The band gap of Na₃C₃N₃O₃ is about 5.06 eV. VC0.5 is a metal (Eg = 0 eV). The accepted value for the band gap of C₁₀H₈ is 5.0 eV. Sc₃NiC₄ has no band gap: it is a metal. K₂HC₃N₃O₃'s band gap is 4.94 eV. Eg(CH₆BF₄N₃) = 6.42 eV. The band gap of Cr₂AlC is 0 eV, as it is metallic. C₁₈H₄₂Bi₂I₉N₃ (Eg = 2.02 eV) is a semiconductor. C₇H₈N₂O₂ has a band gap of about 2.49 eV. The accepted value for the band gap of CsSnCl0.3Br2.7 is about 1.87 eV.